Ba2As2S5 is a semiconductor. Its bandgap is 2.02 eV. For Cu6PS5Br, $E_g$ = 2.2 eV. The bandgap in Sm2Ti2S2O5 amounts to around 2.0 eV. Cobalt disulfide is a metal, with no bandgap.